Some typical values of the band gap are 3.7 eV for cobaltous iodate, 3.17 eV for lead selenite, 2.17 eV for Li₂MnO₃, 2.08 eV for Ca₃Fe₂Cl₂O₅, 1.12 eV for europium(II) oxide (EuO) and 4.9 eV for ytterbium sesquioxide (Yb₂O₃).